Some typical values of the band gap are 0.08 eV for CeRu₄P₁₂ and 0 eV for Ru₂UZn₂₀.